Table 7. Band gap of some solids
Material	E_g (eV)
Rb₇NbAs₄	1.8
zinc monoarsenide (ZnAs)	0.9
CrAsRh	0
As0.19P0.81	0.2